The valence and conduction bands of manganese(II) pyrovanadate (Mn₂V₂O₇) are separated by around 1.75 eV.

The conduction band of dilithium oxide lies 8.0 eV above its valence band.